FeBe2 is a metallic conductor, and has no bandgap.

Gadolinium ferrite (GdFeO3) is known to have a bandgap of 2.21 eV.

What is the bandgap of Sm(FeGe)2? It has none, as it is a metal.

The bandgap of iron ditelluride is 0.92 eV.